For Sc, the band gap is zero.

$E_g$(Ba2ScSbO6) = 4.2 eV.

How wide is the band gap in ScV0.6P0.4O4? It's around 3.2 eV.

For Gd1.05Sc0.95Se3, the band gap is 1.2 eV.

Sc6FeTe2 is metallic, so its band gap is 0 eV.

With a band gap of about 2.09 eV, Ba3Sc0.5In1.5O5Cu2S2 is a semiconductor.

For ScNiSb, $E_g$ = 0.38 eV.

PrScO3 is a wide-gap material with a band gap of around 4.74 eV.

SbSeI ($E_g$ = 1.7 eV) is a semiconductor.

The accepted value for the band gap of Sr(SbO3)2 is approximately 5.0 eV.